Some typical values of the band gap are 5.9 eV for sodium iodide, 0 eV for elemental sodium, 2.23 eV for NaAsS2, 2.89 eV for NaInS1.5Se0.5, 3.1 eV for sodium tetratungstate (Na2W4O13), 2.4 eV for NaIn5S8, 3.49 eV for NaBa4Ge3S10Cl, 8.7 eV for common salt, 2.4 eV for NaInSnS4 and 0 eV for K8Na3Tl13.